Values from experiment

When C25H19O2 (P-1, 173 K) is measured, the unit cell is 9.71 Å³ per atom. Researchers measured TlFeSe2 (C2/m) and found that its unit cell is 25.75 Å³ per atom. When La2Au2Cd (P4/mbm, powder, tetragonal Mo2FeB2 type) is measured, the unit cell is a = 8.092 Å, c = 4.003 Å. Researchers measured CsLuS2 (R-3m) and found that its unit cell is a = 3.98 Å, c = 23.91 Å. Researchers measured Yb3In3Ge2Au (P-62m, 293 K) and found that its unit cell is a = 7.315 Å, c = 4.421 Å, 22.77 Å³ per atom. When Ti4.976Si2.936Al0.088 (P63/mcm) is measured, the unit cell is a = 7.455 Å, c = 5.148 Å. Researchers measured U2Co2Sn (P4/mbm) and found that its unit cell is a = 7.208 Å. Researchers measured NaNdSi6O15 (Cmm2) and found that its unit cell is a = 7.387 Å, b = 30.87 Å, c = 7.12 Å, 17.65 Å³ per atom. Researchers measured HoCrO3 (Pnma, powder) and found that its unit cell is a = 5.507 Å, b = 7.52 Å, c = 5.232 Å. When Rb2CrF6 (Fm-3m) is measured, the unit cell is a = 8.523 Å, 17.20 Å³ per atom. Researchers measured Gd2Pd2Pb (P4/mbm) and found that its unit cell is a = 7.783 Å, c = 3.721 Å. When TiO2 (P42/mnm) is measured, the unit cell is a = 4.594 Å, c = 2.959 Å, 10.41 Å³ per atom. When LaNiGa2 (Cmcm, orthorhombic BaCuSn2 type, Cmcm setting, 100 K) is measured, the unit cell is a = 4.282 Å, b = 17.468 Å, c = 4.258 Å. Researchers measured PbBiO2Cl (I4/mmm, powder, tetragonal Sillen X) and found that its unit cell is a = 3.944 Å, c = 12.402 Å. When CsAu3S2 (P-3m1) is measured, the unit cell is a = 6.192 Å. When CaSr2Fe2O5Cu2Se2 (I4/mmm, 300 K) is measured, the unit cell is a = 3.937 Å, c = 26.654 Å. When SnO2 (P42/mnm, nanostructure) is measured, the unit cell is a = 4.733 Å, c = 3.18 Å. When Ca4In2N (I41/amd, powder) is measured, the unit cell is a = 4.911 Å, c = 29.077 Å. Researchers measured InAs (F-43m) and found that its unit cell is a = 6.058 Å, 27.79 Å³ per atom. When Cs12NbIn6As9 (P-1, 293 K) is measured, the unit cell is 36.54 Å³ per atom. When TlFeCl3 (P63/mmc, powder) is measured, the unit cell is a = 6.976 Å, c = 6.008 Å. When Cr0.9Mo0.1Si2 (P6222, 94% dense) is measured, the unit cell is a = 4.447 Å, c = 6.384 Å. Researchers measured LiCdPO4 (Pna21) and found that its unit cell is a = 10.713 Å, b = 4.801 Å, c = 6.284 Å, 11.54 Å³ per atom. Researchers measured Na2VCoF7 (C2/c) and found that its unit cell is 12.95 Å³ per atom. Researchers measured Ti4.912Si2.912Al0.176 (P63/mcm) and found that its unit cell is a = 7.452 Å, c = 5.147 Å. Researchers measured LiPH4NO3F (P21/c) and found that its unit cell is 9.00 Å³ per atom. When Li2CuO2 (Immm) is measured, the unit cell is a = 2.841 Å, b = 3.632 Å, c = 9.324 Å, 9.62 Å³ per atom. Researchers measured CsH (Fm-3m) and found that its unit cell is a = 6.376 Å, 32.40 Å³ per atom. Researchers measured ZrSiO4 (I41/amd) and found that its unit cell is a = 6.626 Å, c = 5.986 Å, 10.95 Å³ per atom. Researchers measured Al(OH)3 (P21/c) and found that its unit cell is b = 5.078 Å. When SrB2Rh2 (Fddd) is measured, the unit cell is a = 5.989 Å, b = 9.399 Å, c = 10.672 Å, 15.02 Å³ per atom. Researchers measured Mn3AlC (Pm-3m, powder) and found that its unit cell is a = 3.869 Å.